formula, source, value [1e-5 K/bar]
"Pb (Fm-3m): Slope of the superconducting transition temperature of fcc Pb with hydrostatic pressure up to 26 kbar, dTc/dP (negative: Tc falls under pressure)", measured, -3.61